C22H22N2O2S2
Band gap: 2.73 eV

ZnCN2
Band gap: 4.32 eV

C14H10
Band gap: 3.9 eV

Ti3AlC2
Band gap: 0 eV

LuC2
Band gap: 0 eV

KHgC4
Band gap: 0 eV